{"formula": "NH3 (P213, a mean of measurements corrected to that temperature, at 298.15 K)", "source": "lab-measured", "sublimation enthalpy [kJ/mol]": 29.8}